The conduction band of CsPbBr1.2Cl1.8 lies 2.65 eV above its valence band.

With a band gap of around 3.5 eV, CsLi0.2W1.8O6 is a wide-gap material.

For Cs2SnCl4.86Br1.14, E_g = 4.03 eV.

CsSn₂Br₅ possesses a band gap of approximately 3.3 eV.

Going from CsCdTmTe₃ to Cs₂CdGe₃S₈, the band gap rises from 2.01 eV to 3.38 eV.